Ag2In2GeSe6
Band gap: 1.55 eV

Cu0.2Ag0.8InTe2
Band gap: 0.93 eV

silver orthothiophosphate (Ag3PS4)
Band gap: 2.43 eV

YbAgCu4
Band gap: 0 eV

Ag3AuSe2
Band gap: 0.9 eV

Ag4Ge
Band gap: 0 eV